Some typical values of the band-gap energy are 1.98 eV for Ga₂Se₃ (sphalerite), 1.91 eV for GaAs0.6P0.4, 1.3 eV for Ga2Se1.2Te1.8, 1.95 eV for BaGa₂SnSe₆, 1.66 eV for gallium telluride (GaTe) and 1.69 eV for In1.6Ga0.4HgSe4.